formula, source, unit cell
Sr2MnClO3 (P4/nmm), experimental, "a = 3.84 Å, c = 14.74 Å, 15.5 Å³ per atom"